RhZr has a gap of 0 eV. It is a metal. Pb2Rh is a metal ($E_g$ = 0 eV). Ce7Rh3 is metallic, so its gap is 0 eV. The gap of La5Rh4 is 0 eV, as it is metallic. La2Rh3Ge5 is a metallic conductor, and has no gap. LuRhO3 has a 2.2 eV gap.